TlGaSnSe4
Band gap: 1.95 eV

Ga0.6In1.4Se3
Band gap: 2.09 eV

RbGaGeS4
Band gap: 3.26 eV

TlGaSe2
Band gap: 1.93 eV

Al0.4Ga0.6Sb
Band gap: 1.16 eV

Ga2Se3 (sphalerite)
Band gap: 1.98 eV